Cs2NaLa0.995Ce0.005Br6 is an insulator. Its bandgap is around 5.95 eV. Ce₅Rh₄ has no bandgap: it is a metal. For Ce₂Rh₃Si₅, the bandgap is zero. With a bandgap of around 1.2 eV, Ce₂Te₃ is a semiconductor.